The band gap is 2.4 eV for NaIn5S8, 2.17 eV for K2Cu2ThS4, 2.5 eV for Pb4SCl6, 2.35 eV for Ga4Pb4GeS12, 2.65 eV for Nd2S3 and 3.03 eV for Ho3GaS6.